Some typical values of the band gap are 0.54 eV for KSnSb, 2.26 eV for K₂Cd₃Te₄, 1.8 eV for potassium pentadecaphosphide and 4.3 eV for K₃WO₃F₃.